Table 6. Gap of some solids
Material	E_g (eV)
Ca5(PO4)2(SiO4)	5.16
Ba2SrSc2Cu2S2O5	3.12
lanthanum oxide iodide	4.82
strontium orthostannate	4.6
Ti0.95Sb0.05O2	3.1
Ag2ZrF2(SeO3)2	3.12